[lab-measured] Ni (Fm-3m): Initial rate of decrease of the ferromagnetic moment per atom of fcc Ni with Re content (positive = moment falls; approximate figure given jointly for Cr, Mo, Re and Si alloys, studied over 0-15 at.%): value = 0.05 muB per at.% Re